Ba5Ta4O15 is characterized by a band gap of 3.9 eV.

Take the band gap of BaTa2O6 to be about 4.1 eV.

Eg(BaTiO3) = 3.22 eV.

BaO (Eg = 4.0 eV) is a wide-gap material.

BaAl2O4 has a 5.8 eV band gap.

Ba2Sb2O2S3's band gap is around 2.78 eV.

The band gap of Ag2BaGeS4 is approximately 2.12 eV.

Ba2Si5N8 is a wide-gap material with a band gap of 4.43 eV.

Ba0.42Sr0.58Si2 is a semiconductor whose band gap is around 1.17 eV.

With a band gap of 5.59 eV, Ba3Y4O9 is an insulator.